Bandgap
- Mn: 0 eV
- NaSn0.5Mn0.5S2: 0.7 eV
- MnGa₂S₄: 3.47 eV
- MnO: 3.6 eV
- Yb(MnSb)₂: 0.4 eV
- MnHg: 0 eV
- Mo₃Pt: 0 eV
- PrMo₆Se₈: 0 eV
- MoSe₂: 1.1 eV
- Fe₂Mo₃O₈: 1.0 eV